## BaZn2As2 (Pnma)
Measured results
unit cell: a = 10.01 Å, b = 4.246 Å, c = 10.91 Å, 23.19 Å³ per atom

## Nb3Rh0.30Ir0.70 (Pm-3n)
Measured results
unit cell: a = 5.135 Å

## Fe2.74Al0.10O4 (Fd-3m)
Measured results
unit cell: a = 8.373 Å

## Pd0.1Ag0.9 (Fm-3m)
Measured results
unit cell: a = 4.055 Å

## C8H10ClNO3 (P-1, 223 K)
Measured results
unit cell: 10.06 Å³ per atom

## SrRh2 (Fd-3m, powder, cubic Laves phase C15 (MgCu2 type), 300 K)
Measured results
unit cell: a = 7.707 Å

## Cu2.214Zn0.935Sn1.019Se4 (I-4)
Measured results
unit cell: a = 5.693 Å, c = 11.344 Å

## Ca2V2O7 (P-1, powder)
Measured results
unit cell: a = 6.668 Å, b = 6.923 Å, c = 7.018 Å